Band gap
- CaV2O4: 0.07 eV
- ZnCaOS: 3.7 eV
- Ca3Ti2O7: 3.94 eV
- Ca3GeO: 0.8 eV